The band gap is 4.95 eV in NaH3(SeO3)2, against 3.57 eV in Na6Si3S8O.

The conduction band of Co0.6Zn0.4Fe2O4 lies 1.32 eV above its valence band.

PdCoO2 is a metal (Eg = 0 eV).

YBa2Cu3O6 is known to have a band gap of about 1.7 eV.

How wide is the band gap in silver(I) oxide? It's around 1.2 eV.

How wide is the band gap in stannous oxide? It's around 0.7 eV.

The accepted value for the band gap of Ti0.95Sb0.05O2 is around 3.1 eV.

What is the band gap of Sr3Ti2O7? It is about 3.2 eV.

How wide is the band gap in sodium indate (NaInO2)? It's approximately 3.9 eV.